Bandgap
- Rh2P: 0 eV
- NaMnPO4: 5.18 eV
- KAg2PS4: 2.92 eV
- Cs3AuP2Se8: 2.24 eV
- CsCuPSe3: 2.44 eV
- Sn3PO4F3: 4.31 eV